Table 5. Bandgap of some solids
Material	$E_g$ (eV)
BiMnO3	0.9
Ba2MnO2Ag1.86Se2	1.18
Mn3B4	0
Mn4Si7	0.6